compound, source, value [K/GPa]
"Cu(AsO2)2 (P42/mbc): Slope of the ferromagnetic Curie temperature of CuAs2O4 (about 7.4 K at ambient pressure) under hydrostatic pressure, not biaxial strain, linear up to 1.2 GPa; positive means that compression raises the Curie temperature (uncertainty 0.05 K/GPa)", measured, 1.35
"NbB2 (P6/mmm, powder): Pressure slope dTc/dP of the superconducting transition temperature (midpoint of the resistance drop) of Nb-deficient niobium diboride with B/Nb = 2.32; negative means Tc falls under compression", measured, -0.054
"FePt (P4/mmm): Slope of the ferromagnetic Curie temperature of ordered FePt with pressure, dTc/dP, almost linear up to 12 GPa (negative: Tc falls under compression)", measured, -5.98
"V (Im-3m): Initial slope dTm/dP of the melting temperature of bcc vanadium at zero pressure (positive: melting point rises with pressure), from the Simon-Glatzel fit Tm = 2183 K x (1 + P/32 GPa)^0.46 to melting points measured between 27 and 85 GPa", measured, 31.4
"V4GaS8 (F-43m, powder): Approximate rise of the cubic-to-rhombohedral Jahn-Teller transition temperature of GaV4S8 (42 K at ambient pressure) per GPa of hydrostatic pressure (not uniaxial stress), up to about 1 GPa; positive means higher on compression", measured, 1.3
"Hf (P63/mmc): Pressure slope dTc/dP of the superconducting transition temperature of hcp (alpha) Hf, below the alpha-omega transition seen at 31-36 GPa (positive = Tc rises with pressure). This is the superconducting ordering temperature, not the normal-state resistivity", measured, 0.05
"BP (F-43m, polycrystal): change of the melting point per unit of pressure, dT/dP (negative: pressure lowers it), mean slope between 2.6 and 9 GPa, where it melts congruently", measured, -60